For RbPbCO3F, E_g = 4.1 eV. KC3 has no band gap: it is a metal.